[experimental] Th7Co3 (P63mc, a Pauli paramagnet, from the magnetic susceptibility): magnetic order = none
[experimental] DyNiBi (F-43m, of the Dy moments, by magnetic measurements, on a polycrystal, at low temperature, for Dy): magnetic order = antiferromagnetic